Values from experiment

compound	value (experimental) [A per at.% In]
Au (Fm-3m): Increase of the cubic lattice constant a of fcc gold per atomic per cent of indium in solid solution (approximate slope; positive means the lattice expands), in the alpha phase up to the solubility limit of 12.57 at.% In	0.003